Going from Cs2Ga2S5 to CsBa2GeS4Cl, the energy gap rises from 2.91 eV to 3.33 eV.

CsCuPSe3 is characterized by an energy gap of 2.44 eV.

Cs2MgGe3Se8 has an energy gap of around 2.04 eV.